Values from experiment

[measured] ZnC4N6 (Pnma, 123 K): unit cell = a = 7.606 Å, b = 7.584 Å, c = 11.842 Å, 15.53 Å³ per atom